compound, source, unit cell
"C11H16S2 (P-1, 293 K)", lab-measured, 9.39 Å³ per atom
ZnTeCH5N (Pbca), lab-measured, "a = 7.179 Å, b = 6.946 Å, c = 18.913 Å"
"PdSb2 (Pa-3, powder, pyrite-type cubic, 300 K)", lab-measured, a = 6.464 Å
"CaH12CO9 (C2/c, 243 K)", lab-measured, 8.24 Å³ per atom
"SmFeO3 (Pnma, powder, 295 K)", lab-measured, "a = 5.591 Å, b = 7.711 Å, c = 5.402 Å"
"Li2PS3 (P321, 298 K)", lab-measured, "a = 10.514 Å, c = 6.591 Å, 17.53 Å³ per atom"
Yb1.26Sc2.77Al11.97 (Pm-3m), lab-measured, a = 4.116 Å
"Mo (Im-3m, body-centred cubic)", lab-measured, a = 3.147 Å
Hg (R-3m), lab-measured, "a = 3.47 Å, c = 6.72 Å, 23.35 Å³ per atom"
SrTi0.95Zr0.05O3 (Pm-3m), lab-measured, a = 3.921 Å
"CsPbBr3 (Pnma, powder, orthorhombic perovskite, Pbnm setting)", lab-measured, c = 11.74 Å
Ca6Si3H2O13 (P-1), lab-measured, 12.45 Å³ per atom